SrPt₄Ge₁₂ is a metal ($E_g$ = 0 eV).

SrPt₂ has a bandgap of 0 eV. It is a metal.

With a bandgap of about 4.1 eV, SrS is a wide-gap material.

K₂SrTa₂O₇ has a bandgap of approximately 3.8 eV.

The bandgap is 3.8 eV in Sr2Ni0.6Zn0.4TeO6, against 2.6 eV in SrCdGeS₄.